The valence and conduction bands of CuAlGaO4 are separated by around 1.87 eV. The conduction band of Ga1.8In0.2O3 lies approximately 4.36 eV above its valence band. V3Ga is a metal (E_g = 0 eV). With a band gap of about 0.57 eV, In3GaAs4 is a semiconductor. LiGa2Rh is a metallic conductor, and has no band gap. CuGa0.25In0.75Se2 is a semiconductor with a band gap of about 1.13 eV. The band gap of FeGa2.724Al0.276 (0.42 eV) is narrower than that of Cu0.665Ga0.635Ge0.36S2 (2.28 eV). The band gap of Li3GaN2 is around 4.15 eV. GaTe0.65Se0.35 is characterized by a band gap of 1.8 eV.